LiH3(SeO3)2 is a wide-gap material with a band gap of 4.9 eV.

C30H38N2O2S2 is a semiconductor with a band gap of 2.52 eV.